compound	unit cell (experimental)
Th3B2C3 (P2/m)	c = 9.146 Å
Ge2Sb2Te2Se3 (R-3m)	a = 4.125 Å, c = 10.436 Å
C2Se3N2 (Pnma)	a = 10.14 Å, b = 13.451 Å, c = 4.514 Å, 21.99 Å³ per atom
Fe8N (I4/mmm)	a = 5.72 Å, c = 6.31 Å
K2TeSe2 (Cmc21, orthorhombic K2S3 type, 100 K)	a = 7.834 Å, b = 10.456 Å, c = 7.771 Å
AgPd5 (Fm-3m)	a = 3.928 Å
C10H7BF2N2O2 (P-1, 123 K)	10.22 Å³ per atom
CsMnF4 (P4/nmm)	a = 7.944 Å, c = 6.338 Å, 16.66 Å³ per atom
MoB2 (P6/mmm, powder, 300 K)	a = 3.039 Å
H7C3NClF (P21/c, 93 K)	9.50 Å³ per atom
Ta11Ni2Se8 (Pnnm, 293 K)	a = 11.941 Å, b = 19.505 Å, c = 3.392 Å, 18.81 Å³ per atom
Sm0.8La0.2MnSi (P4/nmm)	a = 4.051 Å, c = 7.198 Å
MnTlH2OF4 (C2/c)	12.66 Å³ per atom
Cs2Au2Se3 (C2/c)	a = 9.769 Å, b = 13.44 Å, c = 7.178 Å
SrPbO3 (Pnma, powder, 14 K)	c = 5.836 Å
Ta6S (P-1)	a = 5.243 Å
TmAs (Fm-3m)	a = 5.711 Å, 23.28 Å³ per atom
C27H18Br2 (C2, 153 K)	11.90 Å³ per atom
Er2Si3Rh (P-62c)	a = 8.078 Å, c = 7.748 Å, 18.24 Å³ per atom
C11H4F3NS (P-1, 150 K)	11.55 Å³ per atom
NaGe3P3 (Pmc21, 93 K)	a = 3.628 Å, b = 8.407 Å, c = 10.332 Å, 22.51 Å³ per atom
C8H8N3O4 (C2, 295 K)	10.09 Å³ per atom
BaMnSnSe4 (Fdd2, 298 K)	a = 22.314 Å, b = 22.706 Å, c = 13.452 Å, 30.43 Å³ per atom
KNiP3O9 (R3)	a = 10.076 Å, c = 6.962 Å, 14.58 Å³ per atom